Bismuth thioiodide is a semiconductor whose energy gap is 1.63 eV. LaBiFe₂O₆ is characterized by an energy gap of approximately 2.17 eV. E_g(bismuth sulfide bromide) = 1.88 eV. Bi₂ClIO₂'s energy gap is 1.86 eV.